Reported measurements

Researchers measured CaAlH5 (P21/c) and found that its unit cell is 10.2 Å³ per atom. Researchers measured K3NaCr2O8 (P-3m1) and found that its unit cell is a = 5.86 Å, c = 7.52 Å, 16.0 Å³ per atom.